Table 6. Band-gap energy of some solids
Material	$E_g$ (eV)
BaO	4.0
Ba2LaBiO6	1.6
BaC6	0
Ba2N	0
Ba5(BO3)3F	5.3
BaSe	3.7
BaTaO2N	1.8
BaGa2SiSe6	2.88
Ba3Zr2S7	1.28
Ba2ThCu2S5	1.86